| Crystal | E_g (eV) |
|---|---|
| cesium nonachlorodibismuthate (Cs3Bi2Cl9) | 3.28 |
| Cs4MnSb2Cl12 | 2.98 |